Experimental results

Task: give the experimental result for Mn2Mo3O8 (P63mc, along c).
Answer: electronic permittivity 4

Task: give the experimental result for RbBr (Fm-3m).
Answer: electronic permittivity 2.3

Task: give the experimental result for EuS (Fm-3m).
Answer: electronic permittivity 5

Task: give the experimental result for GaN (P63mc, film, along c).
Answer: electronic permittivity 5.07

Q: What electronic permittivity has been measured for PbSe (Fm-3m)?
A: 22.9.

Task: give the experimental result for SrFCl (P4/nmm, in the basal plane).
Answer: electronic permittivity 2.71

Task: give the experimental result for Li2O (Fm-3m).
Answer: electronic permittivity 2.68

Q: What electronic permittivity has been measured for NaCl (Fm-3m)?
A: 2.34.

Task: give the experimental result for Ga5CuSe8 (P-42m, polycrystal, 295 K).
Answer: electronic permittivity 7